The valence and conduction bands of CsSnCl2.7Br0.3 are separated by about 2.71 eV.

CsTe2O6 is characterized by a band gap of 1.36 eV.

The valence and conduction bands of CsLa2Ti2NbO10 are separated by about 3.85 eV.

CsAl0.33W1.67O6 is a wide-gap material. Its band gap is 3.5 eV.

It takes about 7.5 eV to lift an electron across the band gap of Cs2LiYCl6.

For CsSn0.66Ge0.34Br3, E_g = 1.9 eV.

With a band gap of 1.6 eV, Cs2Au2Br6 is a semiconductor.

Cs4PbI6 exhibits a band gap of 3.38 eV.

CsPbBr1.2Cl1.8 is a semiconductor whose band gap is 2.65 eV.

The accepted value for the band gap of CsAgCdS2 is about 2.42 eV.